The conduction band of Cd2BiVO6 lies approximately 2.78 eV above its valence band.

Na6Cd7S10 is a semiconductor whose bandgap is 2.62 eV.

The valence and conduction bands of Cd3In2Te6 are separated by 1.16 eV.

The conduction band of Cd4P2Cl3 lies 2.21 eV above its valence band.